Values from experiment

formula & method & thermal conductivity [W/(m K)] \\
\hline
Y3Al5O12 (Ia-3d, 298 K) & experiment & 11 \\